Experiments find that Ag2O (Pn-3m, powder, 15 K) has a unit cell of a = 4.745 Å.

Experiments find that FeTe2 (Pa-3) has a unit cell of a = 6.294 Å.

Experiments find that MoO3 (P21/c, powder) has a unit cell of a = 7.425 Å.

Experiments find that YRh3B0.75C0.25 (Pm-3m) has a unit cell of a = 4.151 Å.

Experiments find that Zn0.9784Cd0.0216S (F-43m, 298 K) has a unit cell of a = 5.419 Å.

Experiment gives NdCuAs2 (P4/nmm, powder) a unit cell of a = 3.979 Å.

Experiments find that PrP4NO12 (C2/c) has a unit cell of 13.91 Å³ per atom.

Experiments find that H2C2O (P21, 226 K) has a unit cell of 10.67 Å³ per atom.

Experiments find that Ba2CaMoO6 (I4/m, powder, tetragonal tilted double perovskite (a0a0c-), 10 K) has a unit cell of a = 5.901 Å, c = 8.393 Å.

Experiment gives Cr0.6Fe1.4O3 (R-3c) a unit cell of a = 5.022 Å, c = 13.66 Å.

Experiments find that C7H3IN4 (P21, 100 K) has a unit cell of a = 4.325 Å, b = 6.907 Å, c = 13.398 Å.

Experiments find that SrV3O7 (Pmmn, 100 K) has a unit cell of a = 5.292 Å, b = 10.55 Å, c = 5.272 Å, 13.38 Å³ per atom.

Experiments find that In0.972Pd2.42Cu0.608 (I4/mmm) has a unit cell of a = 4.125 Å, c = 7.202 Å.

Experiments find that AsS (P21/c, 293 K) has a unit cell of 24.96 Å³ per atom.

Experiments find that LaCo4Sb9Sn3 (Im-3, filled skutterudite, 300 K) has a unit cell of a = 9.102 Å.

Experiments find that Y(P3Ru)4 (Im-3, powder) has a unit cell of a = 8.029 Å.

Experiment gives HfSn2 (P6422, polycrystal) a unit cell of a = 5.482 Å, c = 7.611 Å.

Experiment gives U2Ru2In (P4/mbm) a unit cell of a = 7.505 Å.

Experiment gives Li2Sn5 (P4/mbm) a unit cell of a = 10.274 Å, c = 3.125 Å, 23.56 Å³ per atom.

Experiment gives TbZnPO (R-3m) a unit cell of c = 30.447 Å.

Experiments find that BaSnF4 (Fm-3m) has a unit cell of a = 6.194 Å.

Experiment gives TiNi (P21/m, powder) a unit cell of a = 2.904 Å, b = 4.121 Å, c = 4.649 Å.

Experiment gives SnI2 (C2/m) a unit cell of a = 14.17 Å, b = 4.535 Å.

Experiment gives ErMg2 (P63/mmc, powder, 4 K) a unit cell of a = 5.971 Å, c = 9.68 Å.